Table 8. Bandgap of some solids
Material	$E_g$ (eV)
BaGa2SiS6	3.75
Ba2Si5N8	4.43
Li2BaSnSe4	2.18
BaAlGe	0
BaCuTeF	2.3
BaZrN2	1.97
Ba2ZnS3	3.18
Li2BaSiSe4	2.47
BaO	4.0
Ba2ZrTiO6	3.3